Reported measurements

| formula | elastic constant C13 [GPa], measured |
|---|---|
| Sb (R-3m) | 26.4 |
| MgSiO3 (Pbca) | 50 |